composition	Young's modulus (measured) [GPa]
Ti0.39Ta0.58V0.03C (Fm-3m)	540
TaB2 (P6/mmm, powder)	551
Zr0.942Y0.058O1.971 (P42/nmc)	210
HfTaC1.88 (Fm-3m, 95.7% dense)	549
Ti0.71W0.29C (Fm-3m)	518
Ti0.82V0.18C (Fm-3m)	475
SrTiO3 (Pm-3m)	285
Ti0.44Ta0.48V0.08C (Fm-3m)	514